It takes 0.08 eV to lift an electron across the energy gap of Ce₃Pt₃Sb₄.

The energy gap of PtCo is 0 eV, as it is metallic.

Take the energy gap of platinum diarsenide (PtAs₂) to be about 0.5 eV.

For NiPtSi, the energy gap is zero.